Band gap
- BaBiTe3: 0.26 eV
- BaIn2Se4: 2.62 eV
- BaSiN2: 4.1 eV
- CsBa2Nb3O10: 3.25 eV
- Ba3Sn0.87Bi2.13Se8: 0.79 eV
- Ba2Pt9B6: 0 eV
- Ba5In4Te4S7: 2.13 eV
- BaGdCuSe3: 1.96 eV
- Ba8Al2IrO14: 0.7 eV
- CsBa2SnS4Cl: 2.6 eV